Another example is Sr2Cu(ClO)2, with a band gap of 2.0 eV.

For Sr3Sc2Cu2Se2O5, the band gap is 2.9 eV.

The band gap of Rh4Sn13Sr3 is 0 eV, as it is metallic.

The band gap in Li2SrSnS4 amounts to about 3.1 eV.

The accepted value for the band gap of Li3SrMnN3 is around 1.11 eV.

Another example is Sr2Ni0.6Zn0.4TeO6, with a band gap of 3.8 eV.